Experimental results

Q: What heat capacity has been measured for CsPbCl3 (Pnma, 298 K)?
A: 121.4 J/(mol K).

Q: What heat capacity has been measured for In2S3 (I41/amd, 298.15 K)?
A: 118 J/(mol K).

Task: give the experimental result for Mn2O3 (Pbca, 298.15 K).
Answer: heat capacity 109.4 J/(mol K)

Task: give the experimental result for Sr2VO4 (I4/mmm, 280.4 K).
Answer: heat capacity 158 J/(mol K)

Q: What heat capacity has been measured for CoCr2O4 (Fd-3m, powder, 298.15 K)?
A: 130.1 J/(mol K).

Task: give the experimental result for Nb2SiNi3 (P63/mmc, polycrystal, 295 K).
Answer: heat capacity 148 J/(mol K)

Task: give the experimental result for C (P63/mmc, 298.15 K).
Answer: heat capacity 8.52 J/(mol K)

Task: give the experimental result for KF (Fm-3m, 300 K).
Answer: heat capacity 49 J/(mol K)